According to lab measurements, CrF2 (P21/c, give or take 0.2, at 1.9 K, by neutron diffraction, on a powder, for Cr) has an ordered moment of 3.6 μB.
According to lab measurements, Fe1.116V1.884O4 (I41/amd, for Fe) has an ordered moment of 4 μB.
According to lab measurements, Mn2PdPt (P4/mmm, for Mn, 296 K) has an ordered moment of 4.09 μB.
According to lab measurements, YbMnSb2 (Pnma, orthorhombic Pnma, for Mn) has an ordered moment of 3.17 μB.
In the laboratory, Mn3.1Ge0.9 (I4/mmm, for Mn, 295 K) shows an ordered moment of 1.9 μB.
In the laboratory, Ca4IrO6 (R-3c, taking the moments' arrangement from a calculation, at 4 K, by neutron diffraction, on a powder, for Ir) shows an ordered moment of 0.42 μB.
According to lab measurements, Fe(C2N3)2 (Pnnm, powder, for Fe) has an ordered moment of 4.53 μB.
According to lab measurements, LaMnPO (P4/nmm, powder, ZrCuSiAs type tetragonal, for Mn) has an ordered moment of 3.28 μB.
According to lab measurements, Tb2SO2 (P-3m1, for Tb, 4.2 K) has an ordered moment of 7.2 μB.
According to lab measurements, NpFe2 (Fd-3m, powder, for Np, 5 K) has an ordered moment of 1 μB.
In the laboratory, CoFeMnGe (F-43m, polycrystal, for Mn, 295 K) shows an ordered moment of 1.95 μB.
According to lab measurements, YbMn6Ge6 (P6/mmm, powder, for Mn, 300 K) has an ordered moment of 1.78 μB.
In the laboratory, NaCu2O2 (Pnma, isostructural to LiCu2O2, for Cu) shows an ordered moment of 0.64 μB.
In the laboratory, Sr4LaPr(FeO3)6 (C2/c, for Fe, 5 K) shows an ordered moment of 2.79 μB.
According to lab measurements, Cr2NiS4 (C2/m, powder, for Cr, 1.8 K) has an ordered moment of 1.57 μB.
In the laboratory, BaFeO2.5 (P21/c, powder, monoclinic vacancy-ordered perovskite, for Fe, 300 K) shows an ordered moment of 3.8 μB.